Li2ZrTeO6 is a wide-gap material whose band gap is 4.06 eV. Consider sodium metaniobate, which has a band gap of 3.4 eV. The band gap in barium titanate amounts to around 3.22 eV. Bismuth dioxide (BiO2) is a semiconductor with a band gap of 2.0 eV.